Experimental results

[measured] KAlSi3O8 (P-1, 298.15 K): heat capacity = 202.2 J/(mol K)
[measured] CuI (F-43m, powder, 298.15 K): heat capacity = 54.06 J/(mol K)
[measured] BaCl2 (Pnma, 298.15 K): heat capacity = 75.09 J/(mol K)
[measured] MoSi2 (I4/mmm, polycrystal, 295 K): heat capacity = 66.93 J/(mol K)